Consider GaV4Se8, which has a bandgap of 0.17 eV. Cu1.10Ga1.09Ge0.91S4 ($E_g$ = 2.49 eV) is a semiconductor. What is the bandgap of GaLa3? It has none, as it is a metal. The bandgap in Zn0.07Ga0.93N0.93O0.07 amounts to 2.89 eV. The conduction band of Dy3GaS6 lies about 2.8 eV above its valence band. With a bandgap of 1.23 eV, copper gallium telluride (CuGaTe2) is a semiconductor.